Bandgap
- lead germanate (Pb5Ge3O11): 3.2 eV
- Eu3Ag2Ge2Se8: 2.0 eV
- Nd4(GeS4)3: 2.62 eV
- SrCdGeSe4: 1.9 eV